CaAu₅ is metallic, so its band gap is 0 eV.

Take the band gap of Ce₃Sb₄Au₃ to be about 0.07 eV.

OsAsS possesses a band gap of about 1.3 eV.

CoAs₂ exhibits a band gap of 0.35 eV.